Band-gap energy
- BaCeCuS3: 1.8 eV
- CuTe2Br: 1.2 eV
- YbCuAl: 0 eV
- Cu3GdS3: 1.62 eV
- CuAl0.75Ga0.25O2: 3.17 eV
- Ti0.995Cu0.005O2: 3.17 eV
- RbCuZrS3: 1.44 eV
- copper cobaltite (CuCo2O4): 1.38 eV
- copper manganese antimonide: 0 eV
- CuGa0.3Al0.7O2: 2.1 eV